Consider Li0.2Zn0.8Ge1.2Ga0.8N3, which has a band gap of about 3.16 eV.

For LiBiO3, Eg = 1.63 eV.

Cs2LiYBr6's band gap is around 5.7 eV.

LiAg3(RuO3)2 (Eg = 0.1 eV) is a narrow-gap material.

Eg(Li3Ge3Se6) = 2.08 eV.

Li2HfTeO6 has a 3.98 eV band gap.